Ta2Al is metallic, so its forbidden gap is 0 eV. TaFe2 is a metal, with no forbidden gap. Tantalum diantimonide (TaSb2) is metallic, so its forbidden gap is 0 eV. K3Ta3Si2O13 possesses a forbidden gap of 4.1 eV.